Reported measurements

NaBi (P4/mmm, tetragonal, McMillan) by measurement -> electron–phonon coupling constant 0.62
Ta0.1V0.9 (Im-3m, McMillan) by measurement -> electron–phonon coupling constant 0.597
Nb3Sn (Pm-3n, polycrystal, McMillan) by measurement -> electron–phonon coupling constant 1.17
Ti4Ir2O (Fd-3m, ceramic, eta-carbide type, McMillan) by measurement -> electron–phonon coupling constant 0.61
LuOs3B2 (P6/mmm, polycrystal, McMillan) by measurement -> electron–phonon coupling constant 0.54
Ti0.1433Hf0.1433Ta0.1433Nb0.57 (Im-3m, McMillan) by measurement -> electron–phonon coupling constant 0.85
LaAgSb2 (P4/nmm, McMillan) by measurement -> electron–phonon coupling constant 0.34
Nb (Im-3m, McMillan) by measurement -> electron–phonon coupling constant 0.9
BaPb3 (R-3m, McMillan) by measurement -> electron–phonon coupling constant 0.64
LaPd2Sb2 (P4/nmm, McMillan) by measurement -> electron–phonon coupling constant 0.496
ThMo2Si2C (P4/mmm, polycrystal, McMillan) by measurement -> electron–phonon coupling constant 0.49
LiGa2Ir (Fm-3m, polycrystal, McMillan) by measurement -> electron–phonon coupling constant 0.57